Reported measurements

| compound | value [1e-6 1/K], lab-measured |
|---|---|
| MgO (Fm-3m): Volume thermal expansion coefficient of rock-salt MgO compressed to 182 GPa (the value itself, not a change), as the mean from 300 K to 3280 K. It comes from the measured shock density and temperature, set against a 300 K isotherm extrapolated from ultrasonic data. The uncertainty is 3.2e-6 1/K | 11 |
| Ti (P6/mmm, 300 K): Volume thermal expansion coefficient of omega-Ti at 300 K under a pressure of 8.1 GPa (approximate); lower than the 25.09e-6 1/K measured at ambient pressure in a separate experiment | 14.8 |